{"formula": "CaCO3 (Pnma, powder, aragonite, 298 to 1000 K)", "source": "measured", "linear thermal expansion coefficient [10⁻⁶/K]": 21.7}
{"formula": "BaAlBO3F2 (P-6, in the basal plane, from 303 to 1,073 K)", "source": "measured", "linear thermal expansion coefficient [10⁻⁶/K]": 6.3}
{"formula": "CaTiO3 (Pnma, powder, along a, 298 to 1473 K)", "source": "measured", "linear thermal expansion coefficient [10⁻⁶/K]": 7.86}
{"formula": "AlSi2HO6 (P-1, powder, along b, 298 K)", "source": "measured", "linear thermal expansion coefficient [10⁻⁶/K]": 4.6}
{"formula": "CaSO4 (Cmcm, powder, along b, 295 K)", "source": "measured", "linear thermal expansion coefficient [10⁻⁶/K]": 18}
{"formula": "Mg2SiO4 (Imma, powder, along a, 293 K)", "source": "measured", "linear thermal expansion coefficient [10⁻⁶/K]": 5.92}
{"formula": "GaSb (F-43m, 300 K)", "source": "measured", "linear thermal expansion coefficient [10⁻⁶/K]": 6.35}
{"formula": "MgAgSb (I-4c2, powder, along a, 300 to 573 K)", "source": "measured", "linear thermal expansion coefficient [10⁻⁶/K]": 15}